What is the band gap of MgTi2(PO5)2? It is 3.37 eV.

Consider Na4MgSi2Se6, which has a band gap of approximately 2.85 eV.

LaMgNi4 is metallic, so its band gap is 0 eV.

Mg3Sb1.4Bi0.6's band gap is approximately 0.27 eV.

For MgB7, $E_g$ = 1.9 eV.

Mg2Ge0.8Si0.2 is characterized by a band gap of 0.71 eV.